C₆Li is a metal, with no forbidden gap. Lithium gallium selenide has a forbidden gap of around 3.57 eV. It takes 1.06 eV to lift an electron across the forbidden gap of LiAsSe₂. Eg(Li₂ZrTeO₆) = 4.06 eV. LiSn is a metal, with no forbidden gap. Dilithium peroxide (Li₂O₂) has a 3.0 eV forbidden gap.